Consider ZnFe4CoO8, which has a band gap of around 1.31 eV. What is the band gap of PtFe? It has none, as it is a metal. Iron(II) pyroborate has a band gap of approximately 3.6 eV. It takes approximately 0.2 eV to lift an electron across the band gap of iron diarsenide. LaFePO is a metal ($E_g$ = 0 eV). The band gap of TaFeSb is approximately 0.53 eV.